What is the forbidden gap of Ba2YNbO6? It is around 3.8 eV. Ba2In2O5 has a 2.94 eV forbidden gap. With a forbidden gap of around 1.35 eV, HoMnO3 is a semiconductor. It takes approximately 2.25 eV to lift an electron across the forbidden gap of PbVO3Cl. For C5H6IN3O2, the forbidden gap is approximately 2.53 eV. Co2O3 is known to have a forbidden gap of 1.8 eV. It takes 4.18 eV to lift an electron across the forbidden gap of ScV0.2P0.8O4. For BiPO4 (P21/c), E_g = 3.85 eV. What is the forbidden gap of Ba2CoWO6? It is about 2.46 eV. Ca3WO6 is a wide-gap material with a forbidden gap of 3.6 eV.